Band gap
- Rb₂Hg₆S₇: 1.55 eV
- InHg: 0 eV
- Hg₃AsSe₄I: 2.13 eV
- KHgAs: 0.14 eV
- mercury(II) bromide: 3.6 eV
- mercury(II) sulfide: 2.0 eV
- Hg₂Ta₂O₇: 1.8 eV
- mercury(II) bromide iodide: 2.7 eV
- Ag₂HgSnS₄: 1.38 eV
- Cu₂HgSnS₄: 0.9 eV